Q: What work function has been measured for P (Cmce, orthorhombic black phosphorus)?
A: 4.11 eV.

Task: give the experimental result for Cu (Fm-3m, surface, (111) face, fcc).
Answer: work function 4.9 eV

Task: give the experimental result for Sn (I41/amd, surface).
Answer: work function 4.14 eV

Q: What work function has been measured for Ni (Fm-3m, surface, fcc)?
A: 5.21 eV.

Q: What work function has been measured for Au (Fm-3m, surface, 300 K)?
A: 5.3 eV.

Q: What work function has been measured for Ga2O3 (C2/m, doped, (010) face, monoclinic beta)?
A: 3.26 eV.

Q: What work function has been measured for Sn (I41/amd)?
A: 4.42 eV.

Q: What work function has been measured for NbSe2 (P63/mmc)?
A: 5.9 eV.

Q: What work function has been measured for Ag (Fm-3m, film)?
A: 4.5 eV.

Task: give the experimental result for FeNi4 (Fm-3m).
Answer: work function 4.75 eV